Energy gap
- Eu₃Ag₂Ge₂Se₈: 2.0 eV
- CeAgSb₂: 0 eV
- Pd₃Ag₂S: 0 eV
- Ag₆Ge₁₀P₁₂: 0.76 eV
- Ag₅Pb₂O₆: 0 eV
- Ag₆HgSiSe₆: 1.0 eV